Li3AlP2 possesses a band gap of approximately 2.75 eV. The band gap of AlPt is 0 eV, as it is metallic. Ce3Al is a metallic conductor, and has no band gap. What is the band gap of Cu2MnAl? It has none, as it is a metal. For ZrAl2, the band gap is zero. VAl3 is a metal (Eg = 0 eV). The band gap of CuAl is 0 eV, as it is metallic. Consider Al2Ru, which has a band gap of approximately 0.3 eV. Al2Y is a metal, with no band gap. Mo3Al2C is a metal, with no band gap.